Table 1. Band-gap energy of some solids
Material	Eg (eV)
Te₂Pd	0
CePdIn	0